The band gap of Ir2Si2Th is 0 eV, as it is metallic.

The band gap of ThRh3 is 0 eV, as it is metallic.

ThIr is a metallic conductor, and has no band gap.

The band gap of Pb0.85Sn0.15Te is approximately 0.11 eV.